{"formula": "VBO3 (R-3c): Saturation moment per V3+ ion of VBO3 in its ferromagnetic state (V spins parallel, easy plane normal to the threefold axis)", "source": "lab-measured", "value [muB per V]": 1.81}